Band gap
- Bi₆Tl₃: 0 eV
- LaBiFe₂O₆: 2.17 eV
- AgBiO₃: 0.87 eV
- Bi₂O₂NCN: 1.8 eV
- CaBi₂Nb₂O₉: 3.46 eV
- Bi₂Ga₄O₉: 2.75 eV